Pb3Th has a bandgap of 0 eV. It is a metal.

Another example is PbIn6Te10, with a bandgap of around 1.08 eV.

PbVO3Cl is a semiconductor. Its bandgap is about 2.25 eV.

What is the bandgap of Ag7PbP3S12? It is 2.09 eV.

The valence and conduction bands of Pb2TiOF(SeO3)2Cl are separated by 3.34 eV.

Take the bandgap of Na6Pb3(PS4)4 to be 2.7 eV.